Consider Pb3MgNb2O9, which has a bandgap of about 3.41 eV. PbBi2Se4 and CsPbBr1.8Cl1.2 have bandgaps of 0.32 and 2.53 eV, respectively. $E_g$(PbCO3) = 4.4 eV. Pb14As6S23 is known to have a bandgap of 1.38 eV. For Pb0.97Sn0.03Se, $E_g$ = 0.24 eV.